Mg2Si is characterized by a forbidden gap of around 0.78 eV. What is the forbidden gap of ZrRhSi? It has none, as it is a metal. What is the forbidden gap of Ce5Si3? It has none, as it is a metal. The forbidden gap in Si3(BiO3)4 amounts to 4.35 eV.